The bandgap in CsAl0.33W1.67O6 amounts to 3.5 eV.

It takes around 2.42 eV to lift an electron across the bandgap of CsSnBr0.99Cl2.01.

Eg(caesium cadmium chloride (CsCdCl3)) = 4.75 eV.

With a bandgap of 2.45 eV, Cs3Bi0.8Sb1.2Br9 is a semiconductor.

The valence and conduction bands of cesium europium bromide (CsEuBr3) are separated by 2.9 eV.

What is the bandgap of Cs2Sn0.5Ti0.5Br6? It is 1.82 eV.

Cesium hexabromoplatinate(IV) is a semiconductor. Its bandgap is 1.88 eV.

It takes approximately 1.81 eV to lift an electron across the bandgap of Cs2Sn0.25Ti0.75Br6.

For CsCuPSe3, the bandgap is about 2.44 eV.

Cs2TiI2Br4 exhibits a bandgap of approximately 1.38 eV.